compound, source, value [1e-6 1/K]
"Al (Fm-3m, 300 to 399 K): Mean linear thermal expansion coefficient of aluminium from 27 to 126 degC at 1 atm, the reference point of Lussana's 1910 series under pressure (1, 1,000 and 2,000 atm)", measured, 23.94
"MgO (Fm-3m): Volume thermal expansion coefficient of rock-salt MgO compressed to 196 GPa (the value itself, not a change), as the mean from 300 K to 3663 K. It comes from the measured shock density and temperature, set against a 300 K isotherm extrapolated from ultrasonic data. The uncertainty is 3.0e-6 1/K", measured, 10.8
"MgO (Fm-3m): Volume thermal expansion coefficient of rock-salt MgO compressed to 175 GPa (the value itself, not a change), as the mean from 300 K to 3071 K. It comes from the measured shock density and temperature, set against a 300 K isotherm extrapolated from ultrasonic data. The uncertainty is 3.2e-6 1/K", measured, 11.5
"Mn3GaN (Pm-3m): Thermal expansion coefficient within the negative-thermal-expansion window, below room temperature, of Mn3GaN with 20% of the Ga replaced by Fe; negative means contraction on heating (undoped: -232.57e-6 per K)", measured, -12.57
"NiS (R3m): Linear thermal expansion coefficient of NiS in the NiAs-type (P63/mmc, alpha) structure, against 14.5e-6 1/K for R3m millerite (beta); no axis or temperature range stated", measured, 16.5
"SiC (F-43m, 6-layer polytype, 300 K): Volume thermal expansion coefficient at 300 K of SiC with hexagonal 6H (P63mc) instead of zinc-blende stacking (the hexagonal phase's own value, not a difference)", measured, 6.761